EuZrS3 is a semiconductor whose forbidden gap is around 1.09 eV. The forbidden gap of BaZr0.999Bi0.001O3 is around 4.9 eV. Take the forbidden gap of Bi2Zr2O7 to be around 2.27 eV. ZrSSe is known to have a forbidden gap of 1.46 eV. The forbidden gap of Rb2ZrCl4Br2 is approximately 3.78 eV. The conduction band of KZrCuS3 lies approximately 1.4 eV above its valence band. The forbidden gap of Zr3Ir is 0 eV, as it is metallic. ZrRuSi has no forbidden gap: it is a metal. The forbidden gap of CuZr2 is 0 eV, as it is metallic. The forbidden gap of Zr2SC is 0 eV, as it is metallic.